Table 2. Band gap of some solids
Material	Eg (eV)
La₄Re₆O₁₉	0
La₂Mn₂Se₂O₃	1.38